Er3GaS6 is a wide-gap material. Its band gap is about 3.08 eV.

The band gap of ErB4Rh4 is 0 eV, as it is metallic.

With a band gap of about 2.62 eV, Bi0.6Dy0.4VO4 is a semiconductor.

MgDy2S4 is known to have a band gap of about 2.38 eV.

DyOCl (Eg = 5.72 eV) is an insulator.

Dy(FeGe)2 is a metallic conductor, and has no band gap.